Cu₂MgSnS₄ is a semiconductor whose bandgap is approximately 1.6 eV.

SnSe0.87S0.1I0.03's bandgap is 0.93 eV.

Another example is Cu₂Sn₃S₇, with a bandgap of 0.93 eV.

What is the bandgap of Pb0.85Sn0.15Te? It is 0.11 eV.